| Compound | Gap (eV) |
|---|---|
| Ag2Ta4O11 | 3.9 |
| RbNdTa2O7 | 4.54 |
| ZnRh2O4 | 2.2 |
| RbBe2BO3F2 | 8.18 |